Measured properties

formula, source, value [K]
"LaMnO3 (Pnma, powder): Ferromagnetic Curie temperature with 25% of Mn replaced by Ni (undoped LaMnO3 is antiferromagnetic)", lab-measured, 162
"SrMnO3 (P63/mmc, 4-layer polytype, powder): Approximate Néel temperature (antiferromagnetic order) of 4H SrMnO3 with no Ba, the reference for the Ba-substituted samples", lab-measured, 280